Values from experiment

formula	field gradient asymmetry (experimental)
InI (Cmcm, give or take 0.1, at room temperature, by solid-state NMR, on a powder, for In)	0.7
Bi2Ga4O9 (Pbam, at 77 K, by ²⁰⁹Bi nuclear quadrupole resonance, on a powder, for Bi)	0.059
NaNbO3 (Pmc21, give or take 0.1, by nuclear magnetic resonance, for Nb)	0.7
KNbO3 (Amm2, for Nb)	0.8
FeTe2 (Pnnm, give or take 0.1, at 4.2 K, by Mössbauer spectroscopy in a field, on a polycrystal, for Fe)	0.2
CuMnO2 (C2/m, at 80 K, by nuclear magnetic and quadrupole resonance, on a powder, for Cu)	0.2